Li4WO5 has an energy gap of 4.0 eV.

For NaBiMo1.5W0.5O8, Eg = 3.13 eV.

Cu6GeWSe8 is characterized by an energy gap of around 1.59 eV.

Magnesium wolframate is a wide-gap material with an energy gap of around 4.06 eV.

The valence and conduction bands of sodium tetratungstate (Na2W4O13) are separated by 3.1 eV.

Tungsten has an energy gap of 0 eV. It is a metal.